For CeRu₄As₁₂, the band gap is 0.1 eV.

For LaNiAsO, the band gap is zero.

LiZnAs is a semiconductor with a band gap of around 1.51 eV.

The accepted value for the band gap of As0.19P0.81 is around 0.2 eV.